| Material | Bandgap (eV) |
|---|---|
| calcium niobium oxynitride | 2.0 |
| Ca3Ti2O7 | 3.94 |
| Sr2CaMoO6 | 2.7 |
| CaGe3 | 0 |
| Ca3Mn2O7 | 1.29 |
| Ca3SiO | 0.87 |